The valence and conduction bands of CsZnGdTe₃ are separated by 2.12 eV. Gadolinium manganite (GdMnO₃) and gadolinium aluminum borate have gaps of 1.2 and 7.08 eV, respectively. GdScS₃ is characterized by a gap of 2.1 eV. For Gd₂InSbO₇, Eg = 2.9 eV. With a gap of 1.7 eV, Gd₂SnSe₅ is a semiconductor. Gadolinium disilicide (GdSi₂) is metallic, so its gap is 0 eV. Another example is gadolinium orthochromite (GdCrO₃), with a gap of 3.21 eV. The valence and conduction bands of Gd₂SO₂ are separated by 4.6 eV. It takes 2.66 eV to lift an electron across the gap of GdBrH₂.